Band-gap energy
- In0.7Ga0.3As: 0.58 eV
- AgIn2: 0 eV
- Ti2InN: 0 eV
- Sr2InO3CuS: 2.29 eV
- Ga0.90In0.10Se: 1.92 eV
- Ga1.4In0.6O3: 3.98 eV
- InBO3: 5.3 eV
- InI3 (P21/c): 2.71 eV
- In4S5: 0.9 eV
- HgGaInS4: 2.41 eV